Values from experiment

Researchers measured Cu3SbSe4 (I-42m, a density-of-states mass, at 300 K, from the Seebeck and Hall coefficients, on a polycrystal) and found that its hole mass is 1.1 mₑ.